Band gap
- CaCe2S4: 2.15 eV
- CeIr2Si2: 0 eV
- dicerium tricarbide (Ce2C3): 0 eV
- elemental cerium: 0 eV
- CeRh3B2: 0 eV
- Ce3In: 0 eV
- Cu2CeSe3: 0.22 eV
- CeOs2: 0 eV
- CeNiIn4: 0 eV
- Ce3I(SiS4)2: 2.92 eV